Table 3. Forbidden gap of some solids
Material	Eg (eV)
trivanadium pentoxide	0.62
gallium tantalate	4.61
silver orthomolybdate (Ag2MoO4)	3.38
NdHfO2N	3.4
Sr3Ge2O4Se3	2.96
La2MoO6	3.65
molybdenum trioxide (MoO3)	3.0
Bi0.5Na0.5TiO3	3.3
ZnBaOS	3.9
yttrium manganite (YMnO3)	1.28